NdFeO3 exhibits a band gap of 2.06 eV. AlFe has no band gap: it is a metal.